What is the band gap of TaTe4? It has none, as it is a metal.

CuTeI is a semiconductor whose band gap is 1.4 eV.

NdTe2 is characterized by a band gap of 0.48 eV.

It takes 2.42 eV to lift an electron across the band gap of ZnSe0.91Te0.09.

FeTe2 is a semiconductor. Its band gap is 0.92 eV.

With a band gap of approximately 3.25 eV, TeO3 is a wide-gap material.